Table 7. Band gap of some solids
Material	$E_g$ (eV)
Bi2Se3	0.27
Tl2Hg3Se4	1.57